Values from experiment

Researchers measured TlSe (I4/mcm) and found that its hole mass is 0.6 m_e.

Researchers measured CaEu(MgBi)4 (P-3m1, 300 K) and found that its hole mass is 0.78 m_e.